Some typical values of the gap are 1.8 eV for K7TaAs4, 3.15 eV for KYGeS4, 2.05 eV for KAl0.33Te1.67O6, 0 eV for KHg2, 1.71 eV for K2ZnSn2Se6 and 2.39 eV for KAgPSe3.